Band gap
- MoRe: 0 eV
- Mo3Re: 0 eV
- C2ReW: 0 eV
- Re6S8Br2: 1.7 eV
- Re2Sc: 0 eV
- NpRh2Sn: 0 eV
- RhTeCl: 0.7 eV
- Rh2Te: 0 eV
- CeRh: 0 eV
- RhBe2: 0 eV